What is the gap of potassium trifluoronickelate? It is approximately 6.2 eV. The conduction band of K3Sm(AsS4)2 lies 2.2 eV above its valence band.